In0.99Ga0.01As is known to have a band gap of 0.41 eV. With a band gap of approximately 0.47 eV, In0.91Ga0.09As is a narrow-gap material. CdGeAs2 ($E_g$ = 0.53 eV) is a semiconductor. AgAsSe2 possesses a band gap of around 0.9 eV. Na0.2K0.8AsSe2 has a 2.07 eV band gap. PrZnAsO is a semiconductor. Its band gap is 1.9 eV.